UCoSn
Bandgap: 0 eV

BaCo2Al9
Bandgap: 0 eV

BiCoO3
Bandgap: 1.7 eV

Co2Si
Bandgap: 0 eV